C18H12 (P21, 298.15 K) was studied experimentally, and its formation enthalpy equals 170.8 kJ/mol. As measured, LiAlO2 (P41212, 298 K) is found to have a formation enthalpy of -1190 kJ/mol. As measured, WF5 (C2/m) is found to have a formation enthalpy of -1457 kJ/mol.